| Crystal | Band gap (eV) |
|---|---|
| Ag2SnTe3 | 0.08 |
| K2Ag2SnSe4 | 1.8 |
| AgPbSbS3 | 1.5 |
| CsAgCl2 | 4.17 |